MgO (Fm-3m): Volume thermal expansion coefficient of rock-salt MgO compressed to 169 GPa (the value itself, not a change), as the mean from 300 K to 3081 K. It comes from the measured shock density and temperature, set against a 300 K isotherm extrapolated from ultrasonic data. The uncertainty is 3.1e-6 1/K | experimental | value 10.4 1e-6 1/K
Ti (P63/mmc, polycrystal, along c, 300 K): Linear thermal expansion coefficient along the c axis of omega-Ti (P6/mmm) at 300 K and ambient pressure; hcp alpha-Ti measured in the same way has 6.51e-6 1/K, so the change from hcp to omega raises it | experimental | value 8.25 1e-6 1/K
LaNbO4 (I41/a, polycrystal, 98% dense): Mean linear thermal expansion coefficient of the tetragonal phase with 15% of Nb replaced by As, above its transition at 236 degC (measured up to 1000 degC) | experimental | value 8.6 1e-6 1/K
Ti (P6/mmm): Constant term a of the linear fit alpha_V = a + b*T (T in K) to the volumetric thermal expansion coefficient of omega-Ti held at 8.1 GPa; uncertainty 3.5e-6 1/K. It is the fit's intercept, to be used with b = 2.8e-8 1/K^2, not the coefficient at any measured temperature; positive means expansion on heating | experimental | value 6.5 1e-6 1/K
TiO2 (I41/amd, powder, 300 K): Volume thermal expansion coefficient at room temperature (27 degC), in static air, after the change from anatase to rutile: rutile's own value, against 16.85836e-6 1/K for anatase in the same study (positive is expansion on heating) | experimental | value 22.222 1e-6 1/K
SiC (F-43m, 4-layer polytype, 300 K): Volume thermal expansion coefficient at 300 K of SiC with hexagonal 4H (P63mc) instead of zinc-blende stacking (the hexagonal phase's own value, not a difference) | experimental | value 7.057 1e-6 1/K